Forbidden gap
- Mg(ScS2)2: 3.0 eV
- HgMg2: 0 eV
- magnesium telluride (MgTe): 3.5 eV
- Mg2Ge0.4Si0.6: 0.75 eV